Measured properties

- La1.2Sr0.6Ba0.2InO4.1 (Pbca, K2NiF4-type layered perovskite, orthorhombic, Pbca setting, 298 K): unit cell (experimental) a = 12.627 Å
- Ca5FePb3 (P63/mcm): unit cell (experimental) a = 9.355 Å, c = 7.009 Å
- SmAlO3 (Pnma): unit cell (experimental) a = 5.29 Å, b = 7.474 Å, c = 5.291 Å, 10.46 Å³ per atom
- V0.8Mo0.2O2 (P42/mnm, tetragonal rutile-type (average structure), 300 K): unit cell (experimental) a = 4.599 Å, c = 2.865 Å